Table 5. Band gap of some solids
Material	E_g (eV)
Ir3Si5	1.2
Cu1.95Zn1.00Ge0.37Si0.64Se4	1.78
Ag2In2SiSe6	1.68
Ba3Si6O12N2	5.25
Pt2Si2Y	0
Ce3I(SiS4)2	2.92
titanium monosilicide (TiSi)	0
distrontium magnesium disilicate (Sr2MgSi2O7)	7.0
Ir2Si2Th	0
magnesium silicon nitride	5.6